Measured properties

compound & method & value [% Bi substitution] \\
\hline
Cs3Sb2Cl9 (P321): Amount of Bi substitution for Sb in Cs3Sb2Cl9 beyond which a structural transition from the trigonal to the orthorhombic phase is observed & experiment & 5 \\